ZrNiSn
Band gap: 0.46 eV

SnZrSe₃
Band gap: 1.07 eV

Ba4Hf1.056Zr2.944S12
Band gap: 1.88 eV

RbCuZrS₃
Band gap: 1.44 eV

ZrSnS₃
Band gap: 1.16 eV

ZrSe₂
Band gap: 1.2 eV